Researchers measured Ga1.8In0.2O3 (C2/m, beta-Ga2O3 type, monoclinic, diffuse reflectance, 300 K) and found that its band gap is 4.4 eV.
Researchers measured BaNa2SnS4 (I-42d, powder) and found that its band gap is 3.3 eV.
Researchers measured Si3Ru2 (Pbcn, photothermal deflection spectroscopy) and found that its band gap is 0.8 eV.
When VCl3 (R-3, film, 1 layer, scanning tunnelling spectroscopy, 4.3 K) is measured, the band gap is 2.1 eV.
When TiS2 (P-3m1, film, 1 layer, ARPES) is measured, the band gap is 1.0 eV.
When Cu3NbS3.4Se0.6 (P-43m, diffuse reflectance edge) is measured, the band gap is 2.4 eV.
When Ga2O3 (C2/m, film, beta (monoclinic), UV-Vis transmission and reflection) is measured, the band gap is 5.0 eV.
When FePSe3 (R-3) is measured, the band gap is 1.3 eV.
When GaAs (F-43m, film, zincblende, hyperspectral photoluminescence, 300 K) is measured, the band gap is 1.4 eV.
Researchers measured Al0.83In0.17N (P63mc) and found that its band gap is 3.9 eV.
Researchers measured Al0.363Ga0.637N (P63mc, optical transmittance and reflectance) and found that its band gap is 4.1 eV.
When CsI (Pm-3m, three-photon spectroscopy, 9 K) is measured, the band gap is 6.1 eV.